| composition | value [eV per unit Al fraction x], experimental |
|---|---|
| ScN (Fm-3m, film): Slope of the direct X-point gap of rock-salt Sc1-xAlxN with Al fraction x on the Sc site, for x = 0 to 0.2, after correction for the Moss-Burstein shift; positive means Al widens the gap, Eg(X) = 2.15 + 2.75x eV | 2.75 |
| GaAs (F-43m, film, 12 K): Linear coefficient of the indirect Gamma-X gap of AlxGa1-xAs in Al fraction x, in the fit Eg = 1.988 + 0.207x + 0.055x^2 eV to data for 0.38 < x < 0.81; positive means the gap widens as Al is added | 0.207 |